Li2IrSi3 is a metallic conductor, and has no bandgap. E_g(Sr3SiO) = 0.84 eV.